rubidium hydride (RbH)
Band gap: 4.91 eV

RbPb2Br5
Band gap: 3.51 eV

RbSnAsS5
Band gap: 2.07 eV

RbCu2VS4
Band gap: 1.45 eV

rubidium chloride
Band gap: 8.29 eV

Rb2SnBr3Cl3
Band gap: 3.14 eV